What is the energy gap of CeCuAl₃? It has none, as it is a metal.

The energy gap in CuGaS₂ amounts to approximately 2.43 eV.

LaOCuS is a wide-gap material. Its energy gap is 3.1 eV.

The accepted value for the energy gap of Cu1.93Zn0.98Si1.03Se4 is 2.22 eV.